Trizinc diarsenide (Zn₃As₂) is a semiconductor whose gap is about 0.93 eV.

Eg(RbZn₄As₃) = 0.58 eV.